| Compound | Energy gap (eV) |
|---|---|
| Ca2GeGa2S6O | 3.15 |
| ScCuCa0.05O2 | 3.93 |
| CaCd2P2 | 1.58 |
| calcium metal | 0 |